The band gap is 1.9 eV for ZrIrSb, 0 eV for LaIrSi, 0 eV for Ir₃La₇, 0.34 eV for lithium iridate, 0 eV for V₃Ir, 8.5 eV for potassium chloride (KCl), 4.0 eV for K₃Ta₃B₂O₁₂, 2.26 eV for K₂Cd₃Te₄, 3.49 eV for KB₃P₂S₁₀ and 2.51 eV for K₆CdTe₄.